Measured properties

| composition | value [1], lab-measured |
|---|---|
| TbVO4 (I41/amd, powder, zircon, 300 K): B0', third-order Birch-Murnaghan | 6.2 |